For VOCl, E_g = 2.0 eV.

RbVO3 has a forbidden gap of approximately 3.1 eV.